Li0.5Zn0.5Ge1.5Ga0.5N3 is known to have a gap of about 3.27 eV. With a gap of 0.71 eV, Si0.068Ge0.916Sn0.016 is a semiconductor.